Measured properties

- WTe2 (Pmn21, Td orthorhombic): unit cell (lab-measured) c = 14.062 Å